## Ir3Nd (R-3m, by magnetic measurements, at low temperature)
Experimental results
magnetic order: ferromagnetic

## UAs (Fm-3m, of type IA, with sheets stacked + + − −, by neutron diffraction, on a powder, at low temperature)
Experimental results
magnetic order: antiferromagnetic